composition	value (measured) [kA/m]
Mn3Sn (P63/mmc, film, 40 nm, (0001) face, 300 K): Net uncompensated in-plane magnetisation (weak ferromagnetism of the triangular antiferromagnet) of a 40 nm (0001) film at 300 K, equal to 0.21 muB per formula unit; a 20 nm film of the same series has a similar 37 kA/m. About ten times the bulk crystal's, which the authors put down to disorder and excess Sn	34
Fe (Im-3m, powder): Change in the hyperfine magnetic field at an Fe nucleus (not the moment itself) caused by one Mg atom among its next-nearest neighbours, in bcc Fe with up to 5-7 at.% dissolved Mg; negative means a weaker field than at Fe with no Mg neighbour	-800